LiMn₂O₄ has a 1.2 eV bandgap.

The bandgap of MnCuSb is 0 eV, as it is metallic.

The bandgap of Pr0.5Sr0.5MnO3 (0.3 eV) is narrower than that of PrMnO₃ (1.0 eV).

The bandgap in Cd0.89Mn0.11Te amounts to approximately 1.75 eV.

Mn is a metal, with no bandgap.